{"formula": "Cr3C2 (Pnma)", "source": "lab-measured", "unit cell": "a = 5.52 Å, b = 2.281 Å, c = 11.46 Å, 7.21 Å³ per atom"}
{"formula": "Ba3YIr2O9 (P63/mmc)", "source": "lab-measured", "unit cell": "a = 5.885 Å, c = 14.627 Å, 14.62 Å³ per atom"}
{"formula": "FeV2S4 (C2/m)", "source": "lab-measured", "unit cell": "c = 5.868 Å"}
{"formula": "NH6SiC3OF5 (Pnma, 150 K)", "source": "lab-measured", "unit cell": "a = 8.941 Å, b = 10.139 Å, c = 8.765 Å, 11.68 Å³ per atom"}
{"formula": "Ho2CuGe4O12 (P-1)", "source": "lab-measured", "unit cell": "13.06 Å³ per atom"}
{"formula": "TlNO3 (Pnma, 300 K)", "source": "lab-measured", "unit cell": "a = 12.355 Å, b = 8.025 Å, c = 6.298 Å, 15.61 Å³ per atom"}
{"formula": "Ca3Pd4Bi8 (Pbam, orthorhombic Ca3Pd4Bi8 type, 300 K)", "source": "lab-measured", "unit cell": "a = 10.835 Å, b = 17.079 Å, c = 4.153 Å"}
{"formula": "CoNb2O6 (Pbcn, orthorhombic columbite, Pbcn setting, 2.5 K)", "source": "lab-measured", "unit cell": "a = 14.134 Å, b = 5.702 Å, c = 5.038 Å"}